Reported measurements

As measured, TaFe2 (P63/mmc, polycrystal) is found to have a unit cell of a = 4.825 Å, c = 7.875 Å. Rb3Ge2Br7 (P21/c) was studied experimentally, and its unit cell equals 34.77 Å³ per atom. As measured, C3H6P3O2N3Cl3 (P-1, 120 K) is found to have a unit cell of 13.09 Å³ per atom. H6C5N4O (P21, 295 K) was studied experimentally, and its unit cell equals 9.37 Å³ per atom. Rb2Nb2P2S11 (P21/m) was studied experimentally, and its unit cell equals 25.52 Å³ per atom. KCuPO4 (P21) was studied experimentally, and its unit cell equals 14.19 Å³ per atom. KV4P7O24 (P-1) was studied experimentally, and its unit cell equals 12.15 Å³ per atom. As measured, C6H11O4N7 (P-1, 293 K) is found to have a unit cell of 8.83 Å³ per atom. As measured, GdInNi4 (F-43m, powder, 295 K) is found to have a unit cell of a = 7.087 Å. PuAl2 (Fd-3m) was studied experimentally, and its unit cell equals a = 7.838 Å. As measured, Nb3.24Si0.76 (Pm-3n) is found to have a unit cell of a = 5.155 Å. Ca0.4Zr0.4Dy1.2Ti2O7 (Fd-3m, cubic pyrochlore) was studied experimentally, and its unit cell equals a = 10.103 Å. As measured, K4Ti3Te9 (P21/c) is found to have a unit cell of 33.34 Å³ per atom. As measured, ZrZn2 (Fd-3m) is found to have a unit cell of a = 7.397 Å, 16.86 Å³ per atom. As measured, Lu20Ru11 (R-3, 293 K) is found to have a unit cell of a = 12.551 Å, c = 29.73 Å, 21.81 Å³ per atom. Ba2YIrO6 (Fm-3m, powder, cubic ordered double perovskite, 300 K) was studied experimentally, and its unit cell equals a = 8.352 Å. As measured, LaCrS2O (Pnma) is found to have a unit cell of a = 8.398 Å, b = 3.704 Å, c = 11.193 Å, 17.41 Å³ per atom. As measured, Sn2SbS2I3 (Cmcm) is found to have a unit cell of a = 4.263 Å, b = 14.034 Å, c = 16.429 Å. As measured, BaCrO3 (P63/mmc, 6-layer polytype, powder, 295 K) is found to have a unit cell of a = 5.628 Å, c = 13.677 Å. Na3NpO4 (Fmmm, powder, 295 K) was studied experimentally, and its unit cell equals a = 13.352 Å, b = 9.629 Å, c = 6.673 Å. As measured, Cu3AsS4 (I-42m) is found to have a unit cell of a = 5.29 Å, c = 10.438 Å. As measured, CuBiTeO (P4/nmm, powder, 293 K) is found to have a unit cell of a = 4.039 Å, c = 9.527 Å. As measured, RbIO4 (I41/a, 150 K) is found to have a unit cell of a = 5.897 Å. As measured, C7H5 (P21) is found to have a unit cell of 10.09 Å³ per atom.